Table 5. Gap of some solids
Material	$E_g$ (eV)
cadmium thiochromite (CdCr₂S₄)	1.6
chromium monotelluride (CrTe)	0
chromium(III) vanadate (CrVO₄)	2.6
chromium disilicide	0.35
Cr₃B₂	0
gadolinium orthochromite (GdCrO₃)	3.21
BaCr₂As₂	0
chromium diantimonide (CrSb₂)	0.16
chromium trichloride (CrCl₃)	3.0
lead(II) chromate	2.3